Take the band gap of Ag8GeS6 to be 1.39 eV. Cu2ZnSn0.5Si0.5S4 is a semiconductor whose band gap is 1.7 eV.